With a band gap of 6.05 eV, Na2Ca2(CO3)3 is an insulator.

The band gap in CaCd2P2 amounts to around 1.58 eV.

The band gap in CaB6 amounts to around 1.0 eV.

CaMo6S8 is metallic, so its band gap is 0 eV.

What is the band gap of CaGaSi? It has none, as it is a metal.

For CaHg5, the band gap is zero.

ScCuCa0.03O2 is known to have a band gap of around 3.9 eV.

Ca4Bi6O13 possesses a band gap of 2.82 eV.

Consider Ca2CuO3, which has a band gap of 1.7 eV.

What is the band gap of CaIr2? It has none, as it is a metal.